| Crystal | $E_g$ (eV) |
|---|---|
| hafnium oxide (HfO2) | 5.8 |
| trimanganese tellurate (Mn3TeO6) | 2.6 |
| Ca3SiO | 0.87 |
| nickel phosphate | 4.74 |
| AgBiSeO | 0.95 |
| barium divanadate (Ba2V2O7) | 3.09 |
| chromium(III) oxychloride | 2.8 |
| yttrium orthovanadate (YVO4) | 3.7 |
| Y4S3(Si2O7) | 3.6 |
| Sr2CdGe2OS6 | 3.13 |